Laboratory data

| formula | unit cell, experimental |
|---|---|
| Tb2Ge2O7 (P41212) | a = 6.855 Å, c = 12.471 Å, 13.32 Å³ per atom |
| Sr3GeO (Pnma) | a = 7.133 Å, b = 10.097 Å, c = 7.145 Å, 25.73 Å³ per atom |
| HgH12C6S4N2 (C2/c) | 11.99 Å³ per atom |
| H9C6SN3O5 (P21/c, 290 K) | 9.46 Å³ per atom |
| Ta3S2 (Aem2) | a = 7.478 Å, b = 17.222 Å, c = 5.605 Å, 18.05 Å³ per atom |
| C8H12PtS4 (P-1, 100 K) | 11.54 Å³ per atom |
| CaV3O7 (Pnma, 125 K) | a = 10.409 Å, b = 10.37 Å, c = 5.287 Å, 12.97 Å³ per atom |
| NbC (Fm-3m) | a = 4.4 Å, 10.65 Å³ per atom |
| Na0.77K0.01Fe0.82Mg0.08Al0.03Mn0.01Ti0.02S1.94P0.06O8 (C2/m) | a = 8.043 Å, b = 5.139 Å, c = 7.115 Å |
| Ag7PSe6 (P213, 293 K) | a = 10.772 Å, 22.32 Å³ per atom |
| C8H7ClNO (P-1, 273 K) | 10.34 Å³ per atom |
| Cs7Fe4F15 (P21/c) | a = 7.897 Å, b = 11.077 Å, c = 11.819 Å |
| C4H2BrO (C2/c, 200 K) | 13.29 Å³ per atom |
| C3H3Br (P-1, 118 K) | 11.92 Å³ per atom |
| CaMg2As2 (P-3m1, CaAl2Si2 type, trigonal) | a = 4.34 Å, c = 7.13 Å |
| HfNiGe (Pnma) | a = 6.5 Å, b = 3.81 Å, c = 7.29 Å |
| Zn0.96Cu0.04Te (F-43m, film) | a = 6.113 Å |
| Sc2FeIr5B2 (P4/mbm) | a = 9.373 Å |
| Sm0.45Ca0.55MnO3 (Pnma, ceramic, orthorhombic perovskite, Pnma setting, 300 K) | b = 7.552 Å |
| Na4Mn3P4O15 (Pna21) | a = 17.991 Å, b = 10.765 Å, c = 6.648 Å, 12.38 Å³ per atom |
| TiFe2Sn (Fm-3m) | a = 6.074 Å, 14.01 Å³ per atom |
| GaN (P63mc, film, 21.5 nm) | a = 3.207 Å |
| LiNiGaF6 (P42/mnm) | a = 4.609 Å |
| LiZnCrF6 (P42/mnm) | a = 4.632 Å |
| GdAlSi (I41md, powder, LaPtSi-type body-centred tetragonal, 300 K) | a = 4.126 Å, c = 14.428 Å |
| Ho2Rh3Ga (R-3m, polycrystal) | c = 11.832 Å |
| URhAl (P-62m, 295 K) | a = 6.97 Å |
| ReW7O24 (P4/nmm) | a = 5.274 Å, c = 3.794 Å |
| C9H6O2 (P21, 298 K) | 10.46 Å³ per atom |
| C14H18Cl2GeI4N2 (P21/c, 150 K) | 14.12 Å³ per atom |
| Ba2YbSbO6 (Fm-3m) | a = 8.368 Å, 14.65 Å³ per atom |
| BaTb2Mn2O7 (C2/m) | a = 5.492 Å, b = 20.149 Å, c = 5.492 Å |